sodium iridate (Na2IrO3)
Band gap: 0.42 eV

PGO (Pb5Ge3O11)
Band gap: 3.2 eV

Pb3Nb4O13
Band gap: 2.95 eV

Rb2LiVO4
Band gap: 3.8 eV

YSeBO2
Band gap: 3.45 eV

praseodymium chromite (PrCrO3)
Band gap: 3.2 eV

C5H6ClN3O2
Band gap: 2.87 eV

silver arsenate
Band gap: 1.55 eV

CuRhO2
Band gap: 1.9 eV

lithium metavanadate
Band gap: 3.1 eV